compound & method & unit cell \\
\hline
NaReC10S2N2Cl4O5 (P21/c) & experiment & 21.89 Å³ per atom \\
Gd3BWO9 (P63, powder, hexagonal, 300 K) & experiment & a = 8.565 Å, c = 5.403 Å \\
Mo0.9Ta0.1S2 (P63/mmc) & experiment & a = 3.175 Å, c = 12.35 Å \\
AlH3NCl3 (Pbca) & experiment & a = 9.895 Å, b = 10.148 Å, c = 11.544 Å, 18.11 Å³ per atom \\
Sn0.98Al0.02O2 (P42/mnm, film) & experiment & a = 4.709 Å, c = 3.168 Å \\
Tl (Im-3m) & experiment & a = 3.882 Å, 29.25 Å³ per atom \\
Ba2CuP6O18 (P21/c) & experiment & 13.60 Å³ per atom \\
BeH8N2O10 (I-42d) & experiment & a = 11.636 Å, c = 6.252 Å, 10.08 Å³ per atom \\
Ga4SnS7 (Pc, 293 K) & experiment & a = 7.269 Å, b = 6.361 Å, c = 12.408 Å \\
HgAu2F8 (P4/mcc) & experiment & a = 5.756 Å, c = 10.423 Å, 15.70 Å³ per atom \\
Zr4Re2O (Fd-3m, powder) & experiment & a = 12.35 Å \\
Mn(IO3)2 (P21) & experiment & a = 11.247 Å, b = 5.045 Å, c = 11.246 Å \\